formula & method & unit cell \\
\hline
Y3Si2ClO8 (Pnma) & experiment & a = 6.858 Å, b = 17.752 Å, c = 6.186 Å, 13.45 Å³ per atom \\